Reported measurements

By experiment, one obtains for Sn2S3 (Pnma) a unit cell of a = 8.878 Å, b = 3.751 Å, c = 14.02 Å, 23.34 Å³ per atom. Measurements on Mg5Ga2 (Ibam) yield a unit cell of a = 7.017 Å, b = 13.708 Å, c = 6.02 Å, 20.68 Å³ per atom. Measurements on LuSi2Pt2 (I4/mmm) yield a unit cell of a = 4.095 Å, c = 9.939 Å, 16.67 Å³ per atom. Measurements on NaBiS2 (Fm-3m) yield a unit cell of a = 5.77 Å. Measurements on H5C6NO3 (P21/c, 293 K) yield a unit cell of 9.73 Å³ per atom. Measurements on Na9AlMo6O24 (C2/c, 293 K) yield a unit cell of 14.94 Å³ per atom. Measurements on ZnH4C4O4 (C2/c, 125 K) yield a unit cell of 10.05 Å³ per atom. Measurements on Dy2Al3Si2 (C2/m, 295 K) yield a unit cell of a = 10.133 Å, b = 4.03 Å, c = 6.587 Å. Measurements on K3P (P63/mmc, powder) yield a unit cell of a = 5.691 Å, c = 10.05 Å. By experiment, one obtains for Pd(PbCl3)2 (P21/c) a unit cell of a = 9.037 Å, b = 6.224 Å, c = 8.162 Å. By experiment, one obtains for CrTe2 (P-3m1, 120 K) a unit cell of a = 3.782 Å, c = 6.02 Å. Measurements on SiTeH9C3OF5 (P21/c, 100 K) yield a unit cell of 11.71 Å³ per atom. By experiment, one obtains for CuCrO2 (R-3m, delafossite, hexagonal setting) a unit cell of c = 17.1 Å. Measurements on Na7Sr2Fe7F32 (Fddd) yield a unit cell of a = 10.372 Å, b = 10.805 Å, c = 44.98 Å, 13.13 Å³ per atom. By experiment, one obtains for GaSe (P-6m2, epsilon-GaSe, hexagonal layered) a unit cell of a = 3.749 Å, c = 15.907 Å. Measurements on Cs2GeF6 (Fm-3m, powder) yield a unit cell of a = 9 Å.